{"formula": "Ni(HO)2 (P-3m1, powder, UV-Vis diffuse reflectance edge)", "source": "measured", "band gap [eV]": 3.5}
{"formula": "Mg0.133Ni0.867O (Fm-3m, optical transmission)", "source": "measured", "band gap [eV]": 3.8}
{"formula": "CaMoO4 (I41/a, optical absorption edge)", "source": "measured", "band gap [eV]": 4.8}
{"formula": "Sr3.00N0.92O0.060Sb1.00 (Pm-3m, diffuse reflectance)", "source": "measured", "band gap [eV]": 1.1}
{"formula": "CsGeI3 (R3m)", "source": "measured", "band gap [eV]": 1.6}
{"formula": "BaZrS3 (Pnma, powder, diffuse reflectance)", "source": "measured", "band gap [eV]": 1.8}
{"formula": "CuGa0.74In0.26Te2 (I-42d, optical absorption)", "source": "measured", "band gap [eV]": 1.2}
{"formula": "LiAsSe2 (Fm-3m)", "source": "measured", "band gap [eV]": 1.1}
{"formula": "LiTaO3 (R3c, UV absorption edge)", "source": "measured", "band gap [eV]": 4.5}
{"formula": "SrTi0.95Zr0.05O3 (Pm-3m, UV-visible absorption onset)", "source": "measured", "band gap [eV]": 3.2}
{"formula": "ZnP2 (P41212, indirect gap)", "source": "measured", "band gap [eV]": 2.1}
{"formula": "TiO2 (I41/amd, powder, anatase, UV-Vis diffuse reflectance)", "source": "measured", "band gap [eV]": 3.3}